Some typical values of the bandgap are 0 eV for Cu9Al4, 3.0 eV for cuprous iodide (CuI), 1.62 eV for Cu3TbS3, 1.16 eV for CuInS1.2Se0.8, 1.04 eV for dicopper telluride, 0.95 eV for copper indium telluride (CuInTe2), 2.15 eV for Cu0.88Ga0.815Ge0.17S2, 1.31 eV for Cu2.09Zn1.06Ge0.95Se4, 0 eV for DyMo6S8 and 2.62 eV for Bi0.6Dy0.4VO4.